BaCu2Ge0.3Sn0.7Se4
Band gap: 1.57 eV

RhSn2
Band gap: 0 eV

La2SnSe5
Band gap: 1.65 eV

Li2MnSn3S8
Band gap: 1.28 eV